Forbidden gap
- Ti₂Rh: 0 eV
- Ti0.9688V0.0312O2: 3.22 eV
- Mo₂Ti₂AlC₃: 0 eV
- CeTi₂O₆: 2.7 eV
- Ti₃S: 0 eV
- distrontium titanate: 3.52 eV